- La7Pd3 (P63mc, from the heat capacity's jump, on a polycrystal): superconducting temperature (measured) 1.45 K